Consider LaYbS3, which has a forbidden gap of approximately 1.6 eV.

LaPtSi is a metallic conductor, and has no forbidden gap.

The forbidden gap of LaIrP is 0 eV, as it is metallic.

La2C3 is a metallic conductor, and has no forbidden gap.

The accepted value for the forbidden gap of La2Se3 is around 2.3 eV.

The valence and conduction bands of CaLa4Ti4O15 are separated by 3.79 eV.